Reported measurements

Ti (P6/mmm, polycrystal): Heat absorbed (positive = endothermic) in the calorimetric peak near 455 C assigned to the decomposition of omega-phase Ti with 9.0 at% (16.1 wt%) Nb into alpha + beta phases, on heating at 10 K/min; uncertainty 0.5 J/g | lab-measured | value 1.7 J/g
Pu (P21/m): Heat absorbed when monoclinic (P21/m) alpha-Pu turns to beta-Pu on heating at 126 degC; only the first of the three steps from alpha to fcc delta-Pu, and of the five to bcc epsilon-Pu (positive is endothermic) | lab-measured | value 15.43 J/g